Measured properties

In the laboratory, ScCl3 (R-3, 293 K) shows a unit cell of a = 6.378 Å, c = 17.79 Å, 26.11 Å³ per atom.
In the laboratory, LiCrGe2O6 (P21/c, powder, monoclinic pyroxene, low-temperature, 2 K) shows a unit cell of a = 9.792 Å, b = 8.715 Å, c = 5.335 Å.
In the laboratory, Bi2O3 (Pccn, 293 K) shows a unit cell of a = 4.955 Å, b = 12.73 Å, c = 5.585 Å, 17.62 Å³ per atom.
In the laboratory, Na4Si23 (Pm-3n) shows a unit cell of a = 10.189 Å, 19.59 Å³ per atom.
According to lab measurements, WN (P-6m2) has a unit cell of a = 2.89 Å, c = 2.83 Å, 10.23 Å³ per atom.
According to lab measurements, Rb2Na4Co2O5 (P42/mnm) has a unit cell of a = 6.476 Å, c = 10.211 Å, 16.47 Å³ per atom.
According to lab measurements, HfHg3(SeCl3)2 (P21/c) has a unit cell of a = 6.627 Å, c = 13.095 Å.
According to lab measurements, SrGd2O4 (Pnma) has a unit cell of a = 10.123 Å, b = 3.472 Å, c = 12.048 Å, 15.12 Å³ per atom.
According to lab measurements, Ba2PdO2Cl2 (I4/mmm, powder, 295 K) has a unit cell of a = 4.129 Å, c = 16.808 Å.
In the laboratory, C8H8BrNO2 (P21, 296 K) shows a unit cell of a = 3.985 Å, b = 9.108 Å, c = 12.141 Å.
According to lab measurements, CH6O4N4 (P21/c, 296 K) has a unit cell of 9.09 Å³ per atom.
In the laboratory, YbCuGe (P63/mmc) shows a unit cell of a = 4.186 Å, c = 6.988 Å.
In the laboratory, K2Ga3CuSe6 (C2/c, 293 K) shows a unit cell of 26.18 Å³ per atom.
In the laboratory, C10H8I2N2Pt (C2/c, 295 K) shows a unit cell of 13.24 Å³ per atom.
According to lab measurements, NaGdS2 (R-3m, 304 K) has a unit cell of a = 4.014 Å, c = 19.878 Å, 23.11 Å³ per atom.
In the laboratory, H4CN3O (Pna21, 153 K) shows a unit cell of a = 9.28 Å, b = 4.599 Å, c = 14.376 Å, 8.52 Å³ per atom.